| Compound | E_g (eV) |
|---|---|
| HgEuGeSe₄ | 1.97 |
| Hg₃Se₂Br₂ | 2.22 |
| mercury selenogallate (HgGa₂Se₄) | 1.95 |
| SrHgGeSe₄ | 2.42 |
| KHgAs | 0.14 |
| Cs4HgSe4HO0.5 | 1.7 |